Ga0.2In1.8Se3 possesses a forbidden gap of 1.98 eV. KPbBiSe3 possesses a forbidden gap of 0.58 eV.